Consider Ba3SiSe5, which has a gap of 2.58 eV.

The conduction band of Ba2ThCu2S5 lies approximately 1.86 eV above its valence band.